Measured properties

V8O15 (P-1) by measurement -> unit cell a = 5.43 Å, b = 7.01 Å, c = 13.15 Å
Dy4GaSbS9 (Aea2, 293 K) by measurement -> unit cell a = 13.48 Å, b = 13.81 Å, c = 14.01 Å, 21.7 Å³ per atom
CuO (C2/c) by measurement -> unit cell 10.1 Å³ per atom
C6H5O2N2Cl (P21/c, 173 K) by measurement -> unit cell 10.9 Å³ per atom
Ba4Ga2FeS6F4 (Pnma, 293 K) by measurement -> unit cell a = 12.69 Å, b = 18.87 Å, c = 6.12 Å, 21.5 Å³ per atom
NaVH10C3N2O9 (P21/c, 296 K) by measurement -> unit cell 9.9 Å³ per atom
Yb2Ti2O7 (Fd-3m, powder, cubic pyrochlore, 100 K) by measurement -> unit cell a = 10.01 Å
VTeH9C3NO5 (P21/c, 100 K) by measurement -> unit cell 9.6 Å³ per atom
AgC5N6H3 (P21/c, 273 K) by measurement -> unit cell 10.7 Å³ per atom
TiCo (Pm-3m) by measurement -> unit cell a = 2.99 Å
ZrNi3 (P63/mmc) by measurement -> unit cell a = 5.31 Å, c = 4.3 Å
RbEr2Ag3Te5 (Cmcm, 295 K) by measurement -> unit cell a = 4.49 Å, b = 16.07 Å, c = 18.22 Å
SrSmCoO4 (I4/mmm, 298 K) by measurement -> unit cell a = 3.76 Å, c = 12.21 Å
Ba0.9Ca0.1TiO3 (P4mm, 295 K) by measurement -> unit cell a = 3.98 Å, c = 4.02 Å
Nb2.996Pt1.004 (Pm-3n) by measurement -> unit cell a = 5.15 Å
NaSi (C2/c, 293 K) by measurement -> unit cell 24.2 Å³ per atom
Fe3Al2(SiO4)3 (Ia-3d, powder, 294.7 K) by measurement -> unit cell a = 11.53 Å
Na2Ga2As3 (P21/c) by measurement -> unit cell 22.8 Å³ per atom
In4Se3 (Pnnm) by measurement -> unit cell b = 15.3 Å
LiMoN2 (R3m, powder) by measurement -> unit cell a = 2.87 Å, c = 15.8 Å
KCuO2 (Cmcm, powder) by measurement -> unit cell a = 4.37 Å
Cs3CaFeP4O14 (P212121, 293 K) by measurement -> unit cell a = 9.3 Å, b = 11.24 Å, c = 15.1 Å, 17.2 Å³ per atom
Ba3V2O8 (R-3m) by measurement -> unit cell a = 5.77 Å, c = 21.34 Å, 15.8 Å³ per atom
UB0.78C1.22 (Cmcm) by measurement -> unit cell a = 3.58 Å, b = 11.86 Å, c = 3.39 Å